It takes 0.23 eV to lift an electron across the forbidden gap of Cd3As1.32P0.68.

P (black) is a narrow-gap material with a forbidden gap of around 0.3 eV.

BaCd2P2 is a semiconductor whose forbidden gap is around 1.46 eV.

V3PN is metallic, so its forbidden gap is 0 eV.

It takes about 2.37 eV to lift an electron across the forbidden gap of Ag1.5Cu1.5PS4.

The conduction band of KP15 lies approximately 1.8 eV above its valence band.